Laboratory data

In the laboratory, SnTe (Fm-3m) shows a unit cell of a = 6.313 Å.

In the laboratory, GdCuSi (P6/mmm) shows a unit cell of a = 4.178 Å, c = 3.781 Å.